Laboratory data

composition & method & unit cell \\
\hline
Ba3Ti0.9Mo1.1O8.1 (R-3m) & experiment & a = 5.949 Å, c = 21.26 Å \\
Zr2Ni2Sn (P42/mnm) & experiment & a = 7.032 Å, c = 6.801 Å \\
H8C2SeS2Br2N4 (P21/c) & experiment & 13.92 Å³ per atom \\
KMgAs (P4/nmm) & experiment & a = 4.546 Å, c = 7.716 Å \\